Some typical values of the bandgap are 0.55 eV for In0.14Ga0.86Sb, 0 eV for YbIn₅Co, 0.64 eV for Ga0.938In0.062As0.059Sb0.941, 2.41 eV for Ba₃ScInO₅Cu₂S₂, 0.7 eV for InAs0.66P0.34, 2.4 eV for NaInSnS₄, 1.35 eV for In₂Se₃ (R3m), 0 eV for CePdIn, 2.8 eV for Ba₃In₂O₆ and 1.02 eV for CuInSe₂.